For Na₆CdS₄, $E_g$ = 2.92 eV.

Sodium fluoride is an insulator with a band gap of about 11.5 eV.

NaSb is a semiconductor whose band gap is around 0.82 eV.

Na₈Mn₂(Ge₂Se₆)₂ is characterized by a band gap of 1.95 eV.

Na₃Si₁₇ is metallic, so its band gap is 0 eV.

Na₆Si₃S₈O has a 3.57 eV band gap.